The band gap is 3.8 eV for Na2SrGeS4, 3.1 eV for Na2ZnSnS4, 2.4 eV for NaIn5S8 and 4.2 eV for sodium stannate (Na2SnO3).